Forbidden gap
- In0.99Ga0.01As: 0.41 eV
- Cs₂In₂Cl₆: 3.0 eV
- CuInGeSe₄: 1.26 eV
- InSbSe₃: 1.1 eV
- CePt₂In₇: 0 eV
- In0.14Ga0.86Sb: 0.55 eV